| compound | unit cell, measured |
|---|---|
| LiTiCrO4 (Fd-3m, powder, cubic spinel) | a = 8.318 Å |